For NaBiMoWO8, $E_g$ = 3.24 eV.

For NaSb3F10, $E_g$ = 5.0 eV.

The accepted value for the band gap of NaZrCuS3 is around 1.4 eV.

With a band gap of around 3.27 eV, Na2In2SiS6 is a wide-gap material.

The band gap is 3.1 eV in sodium vanadium trioxide (NaVO3), against 2.64 eV in Cs2NaVCl6.

The band gap in Na3InP2 amounts to around 1.37 eV.

Going from Na0.75Cu0.25In5S8 to Si2Al4O4N4, the band gap rises from 1.85 eV to 5.0 eV.

What is the band gap of Sr3SbN? It is 1.15 eV.